PbCl₂
Band gap: 4.88 eV

ThNCl
Band gap: 3.79 eV

GdBi₂ClO₄
Band gap: 2.34 eV

TlCl
Band gap: 3.2 eV

C₈H₆Cl₂N₂
Band gap: 3.8 eV

Cs2SnCl4.25Br1.75
Band gap: 3.77 eV